Measured properties

In the laboratory, K3MnC6N6 (P21/c) shows a unit cell of 18.73 Å³ per atom.
In the laboratory, AlRu (Pm-3m) shows a unit cell of a = 2.992 Å.
In the laboratory, BaNiS2 (P4/nmm, tetragonal layered, edge-sharing NiS5 pyramids) shows a unit cell of a = 4.44 Å, c = 8.897 Å.
According to lab measurements, ZrNb3 (Im-3m) has a unit cell of a = 3.368 Å.
In the laboratory, Cs2Sn0.91In0.09I5.91 (Fm-3m) shows a unit cell of a = 11.623 Å.
According to lab measurements, BaSe3 (P-421m) has a unit cell of a = 7.287 Å, c = 4.252 Å.
In the laboratory, C7H6ClNO2 (P-1, 293 K) shows a unit cell of 10.99 Å³ per atom.
According to lab measurements, AsSe6IF6 (P2/c) has a unit cell of 22.54 Å³ per atom.
According to lab measurements, C6H3O3NI2 (P-1, 120 K) has a unit cell of 14.42 Å³ per atom.
According to lab measurements, Ag3AsS4 (Pmn21) has a unit cell of a = 7.801 Å, b = 6.973 Å, c = 6.567 Å, 22.33 Å³ per atom.
According to lab measurements, C6H7O2NS (Pc, 295 K) has a unit cell of 10.37 Å³ per atom.
In the laboratory, NpAgSeO5 (P-1, 193 K) shows a unit cell of 14.67 Å³ per atom.
According to lab measurements, Cr2Fe3P2C19O19 (P-1, 293 K) has a unit cell of 15.77 Å³ per atom.
In the laboratory, TbH4C6N9O2 (P21/c, 293 K) shows a unit cell of 13.59 Å³ per atom.
According to lab measurements, Ba2YbSbO6 (Fm-3m) has a unit cell of a = 8.368 Å, 14.65 Å³ per atom.
According to lab measurements, LiCN (Pnma) has a unit cell of a = 8.73 Å, b = 3.73 Å, c = 6.52 Å, 17.69 Å³ per atom.
In the laboratory, Mg2CCl2H14O10 (Cc, monoclinic MgCO3.MgCl2.7H2O, 150 K) shows a unit cell of a = 13.368 Å, b = 11.262 Å, c = 9.266 Å.
According to lab measurements, Gd3RuO7 (Pna21, 293 K) has a unit cell of a = 14.685 Å, b = 7.384 Å, c = 10.644 Å, 13.12 Å³ per atom.
According to lab measurements, SrGe2 (P-3m1) has a unit cell of a = 4.104 Å, c = 5.165 Å, 25.11 Å³ per atom.
In the laboratory, LaCoPO (P4/nmm, powder) shows a unit cell of a = 3.968 Å, c = 8.379 Å.
According to lab measurements, Ag2H8C6SN4O6 (P-1, 273 K) has a unit cell of 10.87 Å³ per atom.
According to lab measurements, NbS2 (P-6m2, 6-layer polytype, film, 1 layer) has a unit cell of a = 3.34 Å.
In the laboratory, C8H9 (C2/c, 293 K) shows a unit cell of 9.17 Å³ per atom.
In the laboratory, KC6O2N5H8 (C2/c, 298 K) shows a unit cell of 11.26 Å³ per atom.